BaTeH2(OF2)2 is an insulator. Its forbidden gap is around 5.9 eV.

The forbidden gap of Bi2Te2S is approximately 0.22 eV.

Ta4Pd3Te16 is metallic, so its forbidden gap is 0 eV.

How wide is the forbidden gap in Te? It's around 0.33 eV.